Reported measurements

compound	value (lab-measured) [A]
TiSi2 (Cmcm, film): Zr-Si bond length to the four farther Si neighbours of a Zr atom in C49 TiSi2 with 20% of the Ti replaced by Zr (±0.01 Å); shorter than the 2.88 Å measured for this shell in a pure ZrSi2 film	2.82
AgSbTe2 (P4/mmm, 293 K): Lattice constant c (hexagonal axes, three formula units per cell) of AgSbTe2 refined in the cation-ordered R-3m structure at 293 K, one of several ordered models that fit the X-ray data	21.016
UAsS (P4/nmm, (001) face, 4.2 K): In-plane period (±0.05 Å) of the square atomic lattice on the cleaved (001) surface of UAsS assigned to U termination, the termination most often seen. It is the period itself, not a change, and equals the bulk in-plane U-U distance (3.877 Å) within error	3.85
GeS2 (I-42d): Lattice constant a of GeS2 when it takes the HgI2-type P42/nmc structure (high-pressure phase GeS2-III, Z = 2) in place of I-42d; the value of the P42/nmc phase itself, not a difference	3.4691
NiO (R-3m, powder): Cubic rock-salt lattice constant of NiO with 1% of the Ni replaced by Fe, down from 4.1852 A undoped	4.1827
GaPO4 (P3121, powder): Lattice constant c at ambient pressure of GaPO4 in the low-cristobalite C2221 form instead of the quartz-type P3121 form; the value for the C2221 phase itself, not a difference	6.88
NaAlSi (P4/nmm, powder, 295 K): Al-Si bond length under 0.25 GPa of hydrostatic pressure (compression on all axes, not biaxial strain), the lowest tabulated point of a run in which the bond shortens as pressure rises	2.5983
RbBr (Fm-3m, powder): Cubic lattice constant of RbBr after the change from rocksalt to the CsCl-type structure (one formula unit per cell), at about 5 kbar	4.09